YbMnO3 (P63cm, hexagonal manganite, for Mn, 30 K) was studied experimentally, and its ordered moment equals 3.32 μB. As measured, FePd3 (Pm-3m, powder, for Pd, 300 K) is found to have an ordered moment of 0.51 μB. As measured, BaNd2CoO5 (Immm, powder, for Nd, 1.5 K) is found to have an ordered moment of 2.55 μB. Co2VAl (Fm-3m, for Co) was studied experimentally, and its ordered moment equals 0.92 μB. As measured, K(CoSe)2 (I4/mmm, give or take 0.1, at 3.5 K, by neutron diffraction, on a powder, for Co) is found to have an ordered moment of 0.6 μB. As measured, LiYbO2 (I41/amd, powder, tetragonal, stretched diamond Yb lattice, for Yb, 0.27 K) is found to have an ordered moment of 1.26 μB. CaFe3O5 (Cmcm, powder, for Fe, 5 K) was studied experimentally, and its ordered moment equals 4.124 μB. As measured, TmMn2Ge2 (I4/mmm, polycrystal, for Tm, 2 K) is found to have an ordered moment of 6.63 μB. As measured, Fe2GeO4 (Fd-3m, powder, for Fe, 1.8 K) is found to have an ordered moment of 4.05 μB. As measured, NaFeF3 (Pnma, powder, for Fe) is found to have an ordered moment of 4.242 μB. As measured, NdMn1.4Co0.6Si2 (I4/mmm, ThCr2Si2-type tetragonal, for Nd, 1.5 K) is found to have an ordered moment of 3.03 μB. As measured, Y2Fe17 (R-3m, powder, for Fe, 10 K) is found to have an ordered moment of 1.87 μB. Fe4Mn1Si3 (P63/mcm, powder, for Fe, 77 K) was studied experimentally, and its ordered moment equals 1.5 μB. URhGe (Pnma, roughly, along c, for U) was studied experimentally, and its ordered moment equals 0.4 μB. As measured, TaAlCo2 (Fm-3m, for Co) is found to have an ordered moment of 0.75 μB. SrFeO2 (P4/mmm, powder, for Fe, 10 K) was studied experimentally, and its ordered moment equals 3.6 μB. As measured, InMnO3 (P63cm, powder, hexagonal manganite, for Mn, 1.5 K) is found to have an ordered moment of 3.25 μB. As measured, LaTiO3 (Pnma, powder, orthorhombic perovskite, GdFeO3-type, for Ti) is found to have an ordered moment of 0.57 μB. Cu2GeO4 (I41/amd, powder, for Cu, 2 K) was studied experimentally, and its ordered moment equals 0.89 μB. DyCu1.88Ni0.12Si2 (I4/mmm, for Dy) was studied experimentally, and its ordered moment equals 6.5 μB. NdScO3 (Pnma, powder, for Nd, 0.5 K) was studied experimentally, and its ordered moment equals 2.07 μB. As measured, Mn2.7Fe0.3Sn2 (Pnma, for Mn, 2 K) is found to have an ordered moment of 2.92 μB. EuCu2Sb2 (P4/nmm, powder, for Eu, 0.4 K) was studied experimentally, and its ordered moment equals 7.08 μB. As measured, Ba2PrCu3O7 (Pmmm, powder, for Pr) is found to have an ordered moment of 0.74 μB.